Values from experiment

compound & method & linear thermal expansion coefficient [10⁻⁶/K] \\
\hline
UNiGa (P-62m, along c, 300 K) & experiment & 5.2 \\
Fe0.9934Ti0.0018Mn0.0028S1.002 (P4/nmm, 293 to 453 K) & experiment & 18.9 \\
Al2SiO5 (P-1, 298 to 1073 K) & experiment & 8.33 \\
BaRuO3 (P63/mmc, 4-layer polytype, powder, in the basal plane, 323 to 873 K) & experiment & 15.7 \\
Ti0.88Nb0.12 (Cmcm, orthorhombic alpha'' martensite, along c, 323 to 783 K) & experiment & 6.9 \\
MgSO4 (Cmcm, powder, along b, 300 K) & experiment & 5.6 \\
ZnTe (F-43m, 300 K) & experiment & 8.33 \\
B (R-3m, powder, in the basal plane, 298 to 1280 K) & experiment & 6.4 \\
Bi6Te2O15 (Pnma, powder, orthorhombic pingguite, 298 K) & experiment & 9.23 \\
Tm (P63/mmc, polycrystal, 295 K) & experiment & 13.3 \\
BPO4 (I-4, powder, 298 to 1173 K) & experiment & 9.4 \\
Ge3Pb5O11 (P3, along c, 295 to 450 K) & experiment & 7.79 \\
AuSn4 (Ccce, along b, 298 K) & experiment & 14 \\
MgH22SO15 (P-1, powder, 250 K) & experiment & 24 \\
Cs (Im-3m, 298 K) & experiment & 97 \\
Ce (Fm-3m, 295 K) & experiment & 6.3 \\
Al2.01SiO4.43F1.57H0.43 (Pnma, along b, 298 to 1173 K) & experiment & 8.1 \\
CsI (Pm-3m, 295 K) & experiment & 49 \\
Na0.99CrO2 (R-3m, along c, 300 K) & experiment & 15.2 \\
Na2Ni2TeO6 (P63/mcm, powder, hexagonal layered, honeycomb Ni/Te oxide layers, in the basal plane, 300 to 725 K) & experiment & 12.99 \\
AuSn4 (Aea2, along a, 298 K) & experiment & 22.92 \\
CaCO3 (Pnma, powder, along a, 298 to 750 K) & experiment & 39.8 \\
Ti0.88Nb0.12 (Cmcm, orthorhombic alpha'' martensite, along a, 323 to 783 K) & experiment & 47.2 \\
Ti5Si3C0.85 (P63/mcm, in the basal plane, 298 to 873 K) & experiment & 9.43 \\